Take the bandgap of Cu1.1Al0.9Se1.9 to be 2.61 eV.

It takes 1.51 eV to lift an electron across the bandgap of CdIn2Se4 (α).

Ga2Se1.2Te1.8 possesses a bandgap of around 1.3 eV.

Consider Cd0.56Mg0.44Se, which has a bandgap of approximately 2.7 eV.

What is the bandgap of GaS0.37Se0.63? It is approximately 2.24 eV.

It takes 1.86 eV to lift an electron across the bandgap of Cu1.96Zn0.99Ge0.28Si0.74Se4.